SnBi2S4 is a semiconductor. Its gap is 0.54 eV. EuZrS3 (E_g = 1.09 eV) is a semiconductor. LaBS3 has a 3.18 eV gap. The gap of SnS1.25Se0.75 is 1.71 eV.